C18H14N2O2S2 has a wider bandgap (2.46 eV) than Li0.02Mg0.99Zr0.99N2 (2.0 eV).